What is the band gap of La3Ni4Si4? It has none, as it is a metal.

Consider Tl4SiS4, which has a band gap of approximately 2.2 eV.

Cu1.93Zn0.98Si1.03Se4 has a wider band gap (2.22 eV) than TiSiRu2 (0.24 eV).

For Ag2ZnSiS4, the band gap is 3.28 eV.

SmPt2Si2 is a metal ($E_g$ = 0 eV).